[experimental] MgTa2O6 (P42/mnm, powder, 295 K): Metal-oxygen bond length to O2 at the shared Mg/Co site (average over Mg and Co) with 30% of Mg replaced by Co, at 295 K: value = 2.113 A
[experimental] TaSe2 (P63/mmc, 3-layer polytype, powder, 3 K): In-plane lattice constant a (hexagonal axes) of TaSe2 in the trigonal prismatic 3R form (R3m) at 3 K, nearly the same as in the 2H form: value = 3.431 A